| Compound | Gap (eV) |
|---|---|
| PrSF | 2.6 |
| LiSrAlF₆ | 10.4 |
| PbClF | 5.2 |
| Bi₇O₅F₁₁ | 4.05 |
| SmSF | 2.53 |
| KNiF₃ | 6.2 |